Some typical values of the band-gap energy are 3.0 eV for AgNb0.35Ta0.65O3 and 0 eV for AgBi2.